W5Si3 is a metal (Eg = 0 eV).

It takes 5.95 eV to lift an electron across the band gap of Gd2SiO5.

Another example is Cu2SiS3, with a band gap of around 2.56 eV.

LaPd2Si2 is a metallic conductor, and has no band gap.

Consider Y2SiO5, which has a band gap of 6.69 eV.

For Lu2SiO5, Eg = 6.6 eV.

Co4Sc5Si10 has a band gap of 0 eV. It is a metal.

The valence and conduction bands of Li2SrSiS4 are separated by around 3.94 eV.

The conduction band of Ag2BaSiS4 lies around 2.2 eV above its valence band.

CeIr2Si2 is a metal (Eg = 0 eV).